CuBiS2
Band-gap energy: 1.65 eV

CuBi(WO4)2
Band-gap energy: 1.8 eV

Ba2SrSc2Cu2S2O5
Band-gap energy: 3.12 eV

KCu4Se3
Band-gap energy: 0 eV